Li2V2S3O12 (C2/c) was studied experimentally, and its unit cell equals 11.7 Å³ per atom.

LaNiO3 (R-3c) was studied experimentally, and its unit cell equals a = 5.45 Å, c = 13.1 Å, 11.2 Å³ per atom.

YbNiSi3 (Cmmm, powder) was studied experimentally, and its unit cell equals a = 3.89 Å, b = 20.86 Å, c = 3.9 Å.

YbRhPb (P-62m) was studied experimentally, and its unit cell equals c = 3.66 Å.

MoN (P-6m2, film) was studied experimentally, and its unit cell equals a = 2.87 Å, c = 2.81 Å.

Nd4GeO8 (Pmc21) was studied experimentally, and its unit cell equals a = 7.47 Å, b = 5.73 Å, c = 17.93 Å, 14.8 Å³ per atom.

As measured, VPt2 (Immm, powder) is found to have a unit cell of a = 2.72 Å, b = 8.3 Å.

As measured, H4C2NCl (P212121, 193 K) is found to have a unit cell of a = 4.83 Å, b = 10.5 Å, c = 14.83 Å, 11.7 Å³ per atom.

As measured, CuFe2O4 (Fd-3m, nanostructure) is found to have a unit cell of a = 8.34 Å.

H2C2N (Pna21, 200 K) was studied experimentally, and its unit cell equals a = 11.64 Å, b = 9.47 Å, c = 3.75 Å, 10.3 Å³ per atom.

As measured, C10H28I4N2Pb (P21/c, 173 K) is found to have a unit cell of 12.3 Å³ per atom.

TlBiS2 (R-3m) was studied experimentally, and its unit cell equals a = 4.1 Å, c = 21.93 Å.

As measured, Ta4AlC3 (P63/mmc, 293 K) is found to have a unit cell of a = 3.11 Å, c = 24.11 Å, 12.6 Å³ per atom.

As measured, C10H6Br2Cl2CuF2N2 (P21/c, 170 K) is found to have a unit cell of a = 5.71 Å, b = 11.98 Å, c = 10.48 Å.

As measured, Bi2SmO4Cu2Se2 (I4/mmm, powder, 295 K) is found to have a unit cell of a = 3.9 Å, c = 24.5 Å.

Cr1.88Mn0.12GaC (P63/mmc) was studied experimentally, and its unit cell equals a = 2.89 Å, c = 12.61 Å.

Cu2Te2Cl1.5Br0.5O5 (P-4, 25 K) was studied experimentally, and its unit cell equals a = 7.64 Å, c = 6.34 Å.

NaLiTe (Pnma, powder) was studied experimentally, and its unit cell equals c = 8.41 Å.

Mg2TiO4 (Fd-3m, powder, cubic inverse spinel, 300 K) was studied experimentally, and its unit cell equals a = 8.45 Å.

As measured, CdH4C3SBrN3 (P21/c, 296 K) is found to have a unit cell of 14.4 Å³ per atom.

C14H14CoN2O8 (P-1, 293 K) was studied experimentally, and its unit cell equals 9.3 Å³ per atom.

SnS0.8Se1.2 (P-3m1, CdI2-type layered) was studied experimentally, and its unit cell equals a = 3.77 Å.

Eu4I6O (P63mc, 293 K) was studied experimentally, and its unit cell equals c = 8.03 Å.

Y10Co3In10 (Pbam, powder) was studied experimentally, and its unit cell equals a = 25.47 Å, b = 23.99 Å, c = 3.61 Å.

As measured, Cu0.18HfSe2 (P-3m1) is found to have a unit cell of a = 3.75 Å, c = 6.18 Å.

SrGe4O9 (P321, powder) was studied experimentally, and its unit cell equals a = 11.34 Å, c = 4.75 Å.

As measured, ZrH14C2N8F6 (P21/c, 293 K) is found to have a unit cell of 9.3 Å³ per atom.

NaNiF3 (Pnma) was studied experimentally, and its unit cell equals a = 5.53 Å, b = 7.7 Å, c = 5.37 Å, 11.4 Å³ per atom.

As measured, TbTiGe (P4/nmm) is found to have a unit cell of a = 4.06 Å, c = 7.67 Å, 21.1 Å³ per atom.

Sr2ZnO2Cu2Se2 (I4/mmm, tetragonal Sr2Mn3Sb2O2 type, 100 K) was studied experimentally, and its unit cell equals a = 4.06 Å, c = 18.27 Å.

C5H4O2 (P-1, 173 K) was studied experimentally, and its unit cell equals 10.3 Å³ per atom.

SrCeI4 (C2/c) was studied experimentally, and its unit cell equals b = 14.78 Å.